| Compound | E_g (eV) |
|---|---|
| K2HC3N3O3 | 4.94 |
| BN (hexagonal) | 5.96 |